In the laboratory, BiTeI (P3m1) shows a unit cell of a = 4.34 Å, c = 6.84 Å. In the laboratory, Cs2Sn0.9665Te0.0335Cl6 (Fm-3m) shows a unit cell of a = 10.39 Å.